BaZn(SeO₃)₂
Gap: 3.8 eV

zinc silicon arsenide
Gap: 1.7 eV

Zn₄In₂S₇
Gap: 2.79 eV

zinc tantalate (ZnTa₂O₆)
Gap: 4.36 eV